Laboratory data

compound	value (experimental) [reciprocal lattice units (2 pi/c)]
SrAl4 (I4/mmm, 5 K): Wave vector eta of the incommensurate charge-density-wave modulation q = (0, 0, eta) in the ground state of SrAl4 with no Ba, the reference point of the Sr1-xBaxAl4 series; replacing Sr by Ba raises it	0.097
SrAl4 (I4/mmm): Wave vector eta of the incommensurate charge-density-wave modulation q = (0, 0, eta) with 45% of the Sr in SrAl4 replaced by Ba, raised from 0.097 in pure SrAl4	0.21